In the laboratory, CrBr2 (C2/m, with the field in the plane of the layers, from the magnetic susceptibility, on a single crystal) shows a Curie-Weiss temperature of -173 K.